According to lab measurements, Ni (Fm-3m, by positron annihilation) has a vacancy formation energy of 1.8 eV.

According to lab measurements, Au (Fm-3m, by differential dilatometry) has a vacancy formation energy of 0.92 eV.